For K8Na3Tl13, the gap is zero.

What is the gap of sodium iridate (Na2IrO3)? It is about 0.42 eV.

Na2Nb4O11 is a wide-gap material. Its gap is 3.6 eV.

For NaB3P2S10, the gap is approximately 3.42 eV.

For NaAsS2, E_g = 2.23 eV.

The gap of NaSnP (0.95 eV) is narrower than that of NaSc(SeO3)2 (5.5 eV).

For sodium vanadium trioxide (NaVO3), the gap is 3.1 eV.

Sodium bromate (NaBrO3)'s gap is around 4.85 eV.

Tantalum(III) nitride (TaN) has no gap: it is a metal.